Measured properties

BaLiAlF6 (P21/c, 296 K) was studied experimentally, and its unit cell equals 12.8 Å³ per atom.